E_g(HgIn2Te4) = 0.86 eV. Cs4HgSe4HO0.5 is a semiconductor whose band gap is 1.7 eV. With a band gap of 2.22 eV, Hg3Se2Br2 is a semiconductor. Hg4K is metallic, so its band gap is 0 eV.